Experimental results

[experimental] LaAlO3 (R-3c, perovskite): electronic permittivity = 4.51
[experimental] MnWO4 (P2/c, monoclinic wolframite-type, along a, 10 K): electronic permittivity = 5.59
[experimental] DyTaO4 (P2/c, ceramic, M'-type fergusonite, P2/a, 300 K): electronic permittivity = 4.66
[experimental] Zn2SnO4 (Fd-3m, film): electronic permittivity = 4.06
[experimental] LuTaO4 (P2/c, ceramic, M'-type fergusonite, P2/a, 300 K): electronic permittivity = 4.18
[experimental] InGa2N3 (P63mc): electronic permittivity = 5.48
[experimental] La2O2S (P-3m1): electronic permittivity = 4.67
[experimental] La2CuO4 (Cmce): electronic permittivity = 6